Laboratory data

## Mn2AlB2 (Cmmm, powder, 3 K): Antiferromagnetic component of the canted ordered moment, averaged over the mixed Mn/Fe site, with 77% of the Mn in Mn2AlB2 replaced by Fe
Lab-measured results
value: 0.54 muB per metal atom